The band gap is 0 eV for LaRh5, 3.1 eV for La3Ge2S8I, 5.95 eV for Cs2NaLa0.995Ce0.005Br6, 0 eV for LaRuSn3, 9.7 eV for LaF3 and 0 eV for LaPt3P.